formula & method & Curie temperature [K] \\
\hline
DyAl3(BO3)4 (R32, by specific heat, on a single crystal) & experiment & 0.523 \\
MnSnPt (F-43m, from the magnetisation on warming and cooling, on a polycrystal) & experiment & 326 \\
CsNiF3 (P63/mmc) & experiment & 111 \\
Ho2In (P63/mmc, by resistivity and magnetisation) & experiment & 85 \\
InPdTb (P-62m, by magnetisation measurements) & experiment & 70 \\
Co2MnGe (Fm-3m) & experiment & 905 \\
GaFe3 (Fm-3m) & experiment & 720 \\
GdCd (Pm-3m, by magnetisation measurements) & experiment & 262 \\
FePd (P4/mmm) & experiment & 757 \\
Mn2CoGa (F-43m, by magnetometry, on a single crystal) & experiment & 715 \\
C2CoTb (Amm2, of the Tb moments, for Tb) & experiment & 28 \\
CoFeP (Pnma) & experiment & 425 \\
Mn3ZnC (Pm-3m, roughly, with a further magnetic transition at 233 K) & experiment & 380 \\
HoInPt (P-62m) & experiment & 23.1 \\
MnAlGe (P4/nmm, roughly, by magnetometry, on a single crystal) & experiment & 503 \\
TbNi4Si (Cmmm, roughly, of the Tb moments, from magnetic measurements, for Tb) & experiment & 37 \\